Table 4. Band gap of some solids
Material	E_g (eV)
BaSi₂O₂N₂	6.6
Si₄P₄Ru	1.9